Values from experiment

Fe1.4071Ti0.5929O3 (R-3) | measured | unit cell a = 5.069 Å, c = 13.915 Å
Ni0.88Fe0.12O (Fm-3m, film) | measured | unit cell a = 4.172 Å
Pr1.12Bi0.88Ru2O6.94 (Fd-3m, 300 K) | measured | unit cell a = 10.33 Å
PbSe0.611S0.389 (Fm-3m) | measured | unit cell a = 6.048 Å
C11H12N2O5 (P1, 150 K) | measured | unit cell 9.59 Å³ per atom
NaMgF3 (Pnma, powder, 293 K) | measured | unit cell a = 5.486 Å, b = 7.666 Å, c = 5.361 Å
Cs2Li3I5 (C2/m) | measured | unit cell a = 16.668 Å, b = 4.721 Å, c = 10.987 Å
Ti4Al2CN (P63/mmc) | measured | unit cell a = 3.021 Å, c = 13.61 Å
SnO2 (P42/mnm, nanostructure) | measured | unit cell a = 4.733 Å, c = 3.18 Å
Zn2CuNi (Pm-3m) | measured | unit cell a = 2.92 Å
H5C5NO (P41212, 295 K) | measured | unit cell a = 5.589 Å, c = 13.55 Å, 8.82 Å³ per atom
Pd5TlAs (P4/mmm, powder) | measured | unit cell a = 4.001 Å, c = 7.043 Å